Gap
- BaPtP: 0 eV
- Mg2PN3: 5.0 eV
- CdP4: 1.0 eV
- CeRu4P12: 0.08 eV
- ZrRuP: 0 eV
- Li3InP2: 1.99 eV